Experimental results

CdGeP2 (I-42d, absorption edge and electroreflectance) | experimental | band gap 1.7 eV
CsAu(IO3)4 (C2) | experimental | band gap 2.6 eV
LaVO3 (Pnma, optical spectroscopy) | experimental | band gap 1.1 eV
CaB6 (Pm-3m, cubic hexaboride, ARPES combined with RIXS and x-ray absorption) | experimental | band gap 1.15 eV